Sr2ZnCu2(SeO)2 has a 2.16 eV band gap.

BaZnSnS4 is a wide-gap material with a band gap of 3.25 eV.

Gd2TiZnO6's band gap is 3.8 eV.

The band gap is 2.38 eV in Zn0.51Mn0.49Ga2Se4, against 2.2 eV in zinc germanium diphosphide (ZnGeP2).

Zinc indium telluride's band gap is 1.4 eV.

What is the band gap of CsZnYSe3? It is approximately 2.41 eV.

Zn3(PS4)2 (E_g = 3.3 eV) is a wide-gap material.

UIr2Zn20 is metallic, so its band gap is 0 eV.

Ni0.5Zn0.5Fe2O4 has a 2.02 eV band gap.